| composition | value [K per at.% Re], experimental |
|---|---|
| Ni (Fm-3m): Initial rate of decrease of the ferromagnetic Curie temperature of fcc Ni with Re content (positive = Curie temperature falls; approximate figure given jointly for Cr, Mo, Re and Si alloys, studied over 0-15 at.%) | 60 |